The band gap is 1.9 eV for Si₄P₄Ru and 2.53 eV for SiH0.8O0.1Cl0.1.